Measured properties

GaS (P63/mmc): Relative pressure coefficient (1/ν)(dν/dP) of the 188 cm-1 A1g Raman mode of bulk GaS under hydrostatic pressure (not biaxial strain); positive means stiffening on compression by measurement -> value 2.5 1e-6 per bar